With a bandgap of around 3.4 eV, chromium sesquioxide (Cr₂O₃) is a wide-gap material.

Calcium pyroantimonate (Ca₂Sb₂O₇) is a wide-gap material with a bandgap of 4.02 eV.

SrLa₄Ti₄O₁₅ is a wide-gap material whose bandgap is approximately 3.82 eV.

Sr₂ZnCu₂(SO)₂'s bandgap is around 2.7 eV.